Band gap
- Ba2MnO2Ag1.86Se2: 1.18 eV
- ZnLa2Se4: 1.86 eV
- KSc(SeO3)2: 5.4 eV
- GePb4Se5: 0.35 eV
- SnS1.7Se0.3: 1.87 eV
- AgAlGeSe4: 2.02 eV